| Crystal | E_g (eV) |
|---|---|
| PtAs₂ | 0.5 |
| CaPtIn₂ | 0 |
| CePtIn | 0 |
| PtS₂ | 0.95 |